Gap
- RhSeCl: 1.4 eV
- Rh3Y7: 0 eV
- LaRhO3: 1.6 eV
- Rh17S15: 0 eV